Some typical values of the gap are 1.4 eV for KZrCuS3, 0.14 eV for KHgAs, 1.0 eV for Na2KSb, 0 eV for KC6, 4.02 eV for KIO3 and 3.6 eV for K2La2Ti3O10.